Table 5. Band gap of some solids
Material	E_g (eV)
Cs₃Sb₂Cl₉	3.0
Ba0.999Eu0.001ClI	6.26
Cs2SnCl5.6Br0.4	3.87
KPb₂Cl₅	4.79
Cs2SnI5.28Cl0.72	1.38
Cs3Sb1.7Bi0.3Cl9	2.85